Band-gap energy
- C24H26N2O2S2: 2.74 eV
- (NH4)2PtI6: 1.36 eV